## C4H9I2Si (P-1, 293 K)
Lab-measured results
unit cell: 13.9 Å³ per atom

## Y2Br3 (C2/m, powder)
Lab-measured results
unit cell: a = 16.46 Å, b = 3.9 Å, c = 10.7 Å

## NaSi2BH2O7 (P21)
Lab-measured results
unit cell: 10.6 Å³ per atom

## PbS (Fm-3m, powder, 295 K)
Lab-measured results
unit cell: a = 5.94 Å